Experimental results

ZnP2 (P41212) | experimental | elastic constant C44 42.85 GPa
Fe85.38Ga14.6B0.02 (Im-3m) | experimental | elastic constant C44 124.1 GPa
Zn (P63/mmc, 300 K) | experimental | elastic constant C44 38.8 GPa
TiB2 (P6/mmm, 300 K) | experimental | elastic constant C44 263.2 GPa
C (Fd-3m, doped, diamond) | experimental | elastic constant C44 567.4 GPa
Y2Ti2O7 (Fd-3m) | experimental | elastic constant C44 97.18 GPa
SrCO3 (Pnma) | experimental | elastic constant C44 33.2 GPa
ThO2 (Fm-3m, fluorite, 300 K) | experimental | elastic constant C44 79.48 GPa
Li (Im-3m, 300 K) | experimental | elastic constant C44 8.82 GPa
HfN (Fm-3m, 295 K) | experimental | elastic constant C44 150 GPa
Ni (Fm-3m) | experimental | elastic constant C44 123 GPa
AlPO4 (P3121) | experimental | elastic constant C44 43.2 GPa
ZnSb (Pbca, 300 K) | experimental | elastic constant C44 21.6 GPa
Ca2MgSi2O7 (P-421m, 295 K) | experimental | elastic constant C44 30 GPa
SiO2 (P42/mnm) | experimental | elastic constant C44 258 GPa
CsCl (Pm-3m, 300 K) | experimental | elastic constant C44 8.08 GPa
Au (Fm-3m) | experimental | elastic constant C44 42.3 GPa
Al (Fm-3m, fcc, 300 K) | experimental | elastic constant C44 28 GPa
Mg2Sn (Fm-3m) | experimental | elastic constant C44 36.6 GPa
Nd (P63/mmc, 295 K) | experimental | elastic constant C44 15 GPa
Fe0.696Ni0.304 (Fm-3m) | experimental | elastic constant C44 112.1 GPa
Mg2Si (Fm-3m) | experimental | elastic constant C44 46.4 GPa
Ba2YCu3O7 (Pmmm) | experimental | elastic constant C44 49 GPa
BeO (P63mc, 300 K) | experimental | elastic constant C44 147.7 GPa
NaClO3 (P213, 298 K) | experimental | elastic constant C44 11.74 GPa
PbTe (Fm-3m, 10 K) | experimental | elastic constant C44 14.89 GPa
Bi (R-3m, 300 K) | experimental | elastic constant C44 11.3 GPa
Co (P63/mmc) | experimental | elastic constant C44 75 GPa
Cs2AgBiCl6 (Fm-3m, 293 K) | experimental | elastic constant C44 8.55 GPa
CrSi2 (P6222, hexagonal C40) | experimental | elastic constant C44 149.1 GPa
Li0.95Mg0.05 (Im-3m, 298 K) | experimental | elastic constant C44 10.3 GPa
GdAl2 (Fd-3m, 4 K) | experimental | elastic constant C44 64.61 GPa